- Pb0.5Sn0.5Te0.8Se0.2 (Fm-3m, subtracted, 295 K): thermal conductivity (experimental) 0.56 W/(m K)
- Fe3O4 (Fd-3m, 295 K): thermal conductivity (experimental) 4.98 W/(m K)
- Pb0.1Sn0.9Te0.1Se0.9 (Pnma, subtracted, 295 K): thermal conductivity (experimental) 0.6 W/(m K)
- In0.16Ga0.84N (P63mc, 110 nm, along c, 300 K): thermal conductivity (experimental) 8.1 W/(m K)
- ZnO0.992S0.008 (P63mc, film, along c, 295 K): thermal conductivity (experimental) 18.4 W/(m K)
- Zn(InTe2)2 (I-4, 300 K): thermal conductivity (experimental) 2.1 W/(m K)
- CaCuP (P63/mmc, polycrystal, subtracted, 340 K): thermal conductivity (experimental) 3.9 W/(m K)
- TeI4 (Pnma, 300 K): thermal conductivity (experimental) 0.17 W/(m K)